Band gap
- CaAlSiN3: 4.91 eV
- Ca2Sn: 0.9 eV
- CaRuO3: 0 eV
- CsCa2Nb3O10: 3.65 eV